IrSiY has no band gap: it is a metal.

Y2AlGe3 is a metal (Eg = 0 eV).

The band gap of Al2Y is 0 eV, as it is metallic.

B4Ru4Y is a metallic conductor, and has no band gap.

AgYSiS4 possesses a band gap of approximately 3.18 eV.

YHg3 is a metallic conductor, and has no band gap.